Experimental results

Rh2O3 (R-3c, powder) | measured | unit cell a = 5.13 Å, c = 13.85 Å
FeTeBr7 (P1) | measured | unit cell 33.42 Å³ per atom
K3HgN5O11 (Pnma) | measured | unit cell a = 12.29 Å, b = 10.644 Å, c = 9.377 Å, 15.33 Å³ per atom
Li6NBr3 (Fm-3m, powder) | measured | unit cell a = 8.928 Å
BiBr3 (C2/m) | measured | unit cell 36.37 Å³ per atom
H5C3N (Pnma, 100 K) | measured | unit cell a = 7.562 Å, b = 6.591 Å, c = 7.236 Å, 10.02 Å³ per atom
Na2TePO11 (P63) | measured | unit cell a = 5.908 Å, c = 15.09 Å, 15.20 Å³ per atom
TaBr5 (C2/m, 293 K) | measured | unit cell 31.43 Å³ per atom